| compound | unit cell, measured |
|---|---|
| Na2ZnSn2S6 (Fdd2, 293 K) | a = 12.951 Å, b = 23.58 Å, c = 7.285 Å, 25.28 Å³ per atom |
| BaFe2S3 (Cmcm, 4 K) | c = 5.273 Å |